NaSb₃F₁₀ exhibits a bandgap of 5.0 eV. The accepted value for the bandgap of Cd₂NF is 2.48 eV. The conduction band of SbF₃ lies 4.3 eV above its valence band. BaCuSeF is a semiconductor whose bandgap is 3.0 eV. For C₂₈H₂₀F₄N₆, Eg = 0.81 eV. Zn(OH)F is characterized by a bandgap of 3.6 eV. The accepted value for the bandgap of RbPbCO₃F is approximately 4.1 eV. Eg(Ba₅(BO₃)₃F) = 5.3 eV. PbSnF₄ (Eg = 3.5 eV) is a wide-gap material. LaF₃'s bandgap is 9.7 eV.